For Re₂B, the band gap is zero.

Re₇B₃ is a metal, with no band gap.

The band gap is 6.97 eV in Ba₂Mg(BO₂)₆, against 3.47 eV in B₁₂As₂.